| Crystal | Eg (eV) |
|---|---|
| Li₂MnO₃ | 2.17 |
| Li₂SnS₃ | 2.38 |
| Li₂SrTa₂O₇ | 3.9 |
| SrLiAl₃N₄ | 4.7 |
| Li₂MgSnSe₄ | 2.62 |
| LiBa₂InS₄ | 3.05 |